CaNi2
Band gap: 0 eV

Ca2FeClO3
Band gap: 2.19 eV